The accepted value for the bandgap of GdCrO₃ is 3.21 eV.

With a bandgap of 2.34 eV, GdBi₂ClO₄ is a semiconductor.

Gd₂CCl₂ is a narrow-gap material with a bandgap of 0.39 eV.

For GdCo₉Si₄, the bandgap is zero.

Ba₂GdSbO₆ possesses a bandgap of approximately 4.46 eV.

The conduction band of Gd₂SeO₂ lies about 3.6 eV above its valence band.